Laboratory data

[experimental] BaFeO3 (Pm-3m): Approximate Ba fraction x in cubic Sr1-xBaxFeO3 at which the helical spin order changes from A-type (Ba-rich side) to G-type (Sr-rich side), that is, with about 15% of the Ba in BaFeO3 replaced by Sr: value = 0.85 Ba fraction of the A site